Experiment gives Fe3Sn2 (R-3m, roughly, at 5 K, by magnetometry, on a single crystal) a net moment of 6.3 μB per formula unit.

Experiments find that FeCo (Pm-3m, at room temperature, by vibrating sample magnetometry, on an annealed powder) has a net moment of 4.85 μB per formula unit.

Experiments find that Fe3Ge (P63/mmc, give or take 0.09, at 5 K, by vibrating-sample magnetometry, on a polycrystal) has a net moment of 6.55 μB per formula unit.

Experiment gives Fe3N (P6322) a net moment of 6 μB per formula unit.

Experiment gives YCo4B (P6/mmm, with saturation not fully attained at 9 T, at a low temperature, by magnetisation measurements, on a polycrystal) a net moment of 2.82 μB per formula unit.

Experiment gives ZrMnP (Pnma, at 50 K, by magnetometry, on a single crystal) a net moment of 1.9 μB per formula unit.

Experiment gives CrNiAs (P-62m, at 4.2 K, from magnetisation, by an Arrott plot, on a polycrystal) a net moment of 1.11 μB per formula unit.

Experiment gives GdCo5 (P6/mmm, at 4 K, by SQUID magnetometry, on a single crystal) a net moment of 1.74 μB per formula unit.

Experiments find that NdMnSi2 (Cmcm, extrapolated to infinite field, at 4.2 K, by magnetic measurements, on a polycrystal) has a net moment of 4.1 μB per formula unit.

Experiment gives Ni2MnIn (Fm-3m) a net moment of 4.4 μB per formula unit.

Experiment gives UAlIr (P-62m, at a low temperature, by magnetisation measurements, on a single crystal) a net moment of 0.96 μB per formula unit.

Experiment gives Cr2CuS4 (Fd-3m) a net moment of 5 μB per formula unit.